Laboratory data

Researchers measured BaGaB4H3O10 (P-1, 296 K) and found that its unit cell is 10.79 Å³ per atom.
Researchers measured HgCN5H2Cl (P21, 296 K) and found that its unit cell is 12.55 Å³ per atom.
When PH8IN4 (P4/nbm) is measured, the unit cell is a = 8.426 Å, c = 4.867 Å, 12.34 Å³ per atom.
Researchers measured CdH10C6S2N4O8 (P21/c, 298 K) and found that its unit cell is 10.65 Å³ per atom.
Researchers measured CrNiSi (Pnma, powder) and found that its unit cell is a = 5.667 Å, b = 3.613 Å, c = 6.887 Å.
Researchers measured RbPrS2 (R-3m, 293 K) and found that its unit cell is a = 4.221 Å, c = 22.897 Å, 29.44 Å³ per atom.
Researchers measured P2Pd15 (R-3) and found that its unit cell is a = 7.107 Å, c = 17.087 Å, 14.65 Å³ per atom.
Researchers measured Ca0.95La0.05Ti0.95Al0.05SiO5 (C2/c) and found that its unit cell is a = 6.55 Å.